Some typical values of the band gap are 4.1 eV for Li2WO4, 3.64 eV for BaNbO(IO3)5, 1.7 eV for Ca2CuO3, 2.6 eV for CrVO4, 1.7 eV for BiCoO3, 3.1 eV for Na2W4O13, 2.02 eV for Ni0.5Zn0.5Fe2O4, 1.87 eV for Pr4Se3O4, 3.15 eV for Cd2GeO4 and 4.25 eV for Pb2MoO5.